Experimental results

Task: give the experimental result for Ti (P63/mmc).
Answer: Debye temperature 420 K

Task: give the experimental result for SrGe3 (I4/mmm, polycrystal, calorimetric).
Answer: Debye temperature 287 K

Q: What Debye temperature has been measured for Li4Ti5O12 (Fd-3m, ceramic, spinel Li[Li1/3Ti5/3]O4, calorimetric, 0 K)?
A: 725 K.

Q: What Debye temperature has been measured for ScRuSi (Pnma, orthorhombic Co2P-type (TiNiSi-type), calorimetric)?
A: 388 K.

Q: What Debye temperature has been measured for ThIr3 (R-3m, ceramic, rhombohedral PuNi3 type, calorimetric)?
A: 169 K.

Q: What Debye temperature has been measured for Ta (Im-3m, polycrystal, calorimetric)?
A: 256 K.

Task: give the experimental result for NaCl (Fm-3m, elastic).
Answer: Debye temperature 306 K

Task: give the experimental result for V0.2Nb0.8 (Im-3m, calorimetric).
Answer: Debye temperature 275 K

Q: What Debye temperature has been measured for ZrC0.94 (Fm-3m, elastic)?
A: 713.8 K.

Task: give the experimental result for La3Rh4Sn13 (Pm-3n, polycrystal, calorimetric).
Answer: Debye temperature 173 K

Task: give the experimental result for Ca0.6Sr0.4Pd3P (Pnma, orthorhombic antiperovskite, calorimetric).
Answer: Debye temperature 184 K

Q: What Debye temperature has been measured for Dy (P63/mmc)?
A: 183 K.